For CoB, the band gap is zero.

Co2MnGe has a band gap of 0 eV. It is a metal.

BaCoSO's band gap is 1.3 eV.

What is the band gap of La(CoB)2? It has none, as it is a metal.